In the laboratory, EuZn2Sb2 (P-3m1, trigonal CaAl2Si2 type, 173 K) shows a unit cell of a = 4.485 Å, c = 7.593 Å.
In the laboratory, CrNb3S6 (P6322, powder, hexagonal Nb3CoS6 type) shows a unit cell of a = 5.741 Å, c = 12.101 Å.
In the laboratory, CaSi2(BO4)2 (Pnma, powder, 298 K) shows a unit cell of c = 8.764 Å.
According to lab measurements, C7Cl5 (P-1, 100 K) has a unit cell of 17.00 Å³ per atom.
According to lab measurements, K3GaF6 (Fm-3m) has a unit cell of a = 8.665 Å, 16.26 Å³ per atom.
In the laboratory, Sb2Te2.11Se0.89 (R-3m) shows a unit cell of a = 4.201 Å, c = 30.01 Å.
According to lab measurements, NdTiGe (P4/nmm, powder) has a unit cell of a = 4.114 Å, c = 7.857 Å.
In the laboratory, AgC2N3 (P3121, 293 K) shows a unit cell of a = 3.599 Å, c = 22.859 Å.
According to lab measurements, InI2 (Pnna) has a unit cell of a = 8.425 Å, b = 10.969 Å, c = 11.162 Å, 42.98 Å³ per atom.
According to lab measurements, NaFe3H6S2O14 (R-3m, 220 K) has a unit cell of a = 7.309 Å, c = 16.542 Å, 9.81 Å³ per atom.
According to lab measurements, CaHBr (P4/nmm, powder) has a unit cell of c = 7.9 Å.
In the laboratory, Eu2O3 (C2/m, powder) shows a unit cell of a = 14.06 Å, b = 3.601 Å, c = 8.8 Å.
In the laboratory, Tl2Te3 (Cc) shows a unit cell of 32.91 Å³ per atom.
According to lab measurements, Cs2AgBiCl6 (Fm-3m, powder) has a unit cell of a = 10.775 Å.
According to lab measurements, Nd3Co13B2 (P6/mmm) has a unit cell of a = 5.072 Å, c = 10.784 Å, 13.35 Å³ per atom.
In the laboratory, NiPdPtAu (Fm-3m) shows a unit cell of a = 3.873 Å.
According to lab measurements, Sr4Ru3O10 (Cmce) has a unit cell of a = 28.651 Å, b = 5.526 Å, c = 5.528 Å, 12.87 Å³ per atom.
In the laboratory, Eu2B5ClO9 (Pnn2) shows a unit cell of a = 11.301 Å, b = 11.364 Å, c = 6.504 Å, 12.28 Å³ per atom.
According to lab measurements, H5NO5 (P21/c, 225 K) has a unit cell of 9.13 Å³ per atom.
In the laboratory, CsCdBr3 (P63mc, 293 K) shows a unit cell of a = 7.728 Å, c = 6.742 Å, 34.87 Å³ per atom.
In the laboratory, ErInPd2 (Fm-3m, powder) shows a unit cell of a = 6.686 Å.
According to lab measurements, CuMn2InTe4 (F-43m) has a unit cell of a = 6.263 Å.
In the laboratory, BaV4O9 (P2/c, 150 K) shows a unit cell of 11.67 Å³ per atom.
In the laboratory, Mg0.55Cd0.45Te (P63mc) shows a unit cell of a = 4.554 Å, c = 7.438 Å.
In the laboratory, Cu0.570Pd1.279Sn (P63/mmc) shows a unit cell of a = 4.353 Å, c = 5.503 Å.
According to lab measurements, Tm3Co29Si4B10 (P4/nmm) has a unit cell of a = 11.172 Å, c = 7.85 Å, 10.65 Å³ per atom.
In the laboratory, PH12C4Br (P63mc, 295 K) shows a unit cell of a = 7.022 Å, c = 10.032 Å, 11.90 Å³ per atom.
In the laboratory, Pr(BO2)3 (C2/c) shows a unit cell of b = 8.099 Å.
In the laboratory, CdH8C6I2N4 (C2/c, 296 K) shows a unit cell of 14.04 Å³ per atom.
In the laboratory, Ag0.8Mg0.2 (Fm-3m) shows a unit cell of a = 4.107 Å.
According to lab measurements, InBi (P4/nmm, 15 K) has a unit cell of a = 4.959 Å, c = 4.84 Å.
According to lab measurements, Na6P4Pb3S16 (R3m, 293 K) has a unit cell of a = 19.453 Å, c = 6.172 Å, 23.25 Å³ per atom.